The energy gap is 3.25 eV for sodium tetrathiostannate (Na4SnS4), 1.8 eV for Pb5S2I6, 0 eV for K(NiS)2, 1.53 eV for copper indium disulfide, 3.57 eV for lithium thioindate (LiInS2) and 1.4 eV for palladium phosphide sulfide (PdPS).